The valence and conduction bands of PbGd₂Te₄ are separated by about 0.46 eV. The gap in GdSF amounts to 2.53 eV. E_g(GdFe₂BiO₆) = 1.8 eV. Another example is CsGdZnS₃, with a gap of 3.7 eV.